What is the band gap of Y₃Pd? It has none, as it is a metal. What is the band gap of YCrB₄? It is 0.2 eV.